Laboratory data

[lab-measured] Pb0.3Sn0.7Se0.3Te0.7 (Fm-3m, elastic): Debye temperature = 186.7 K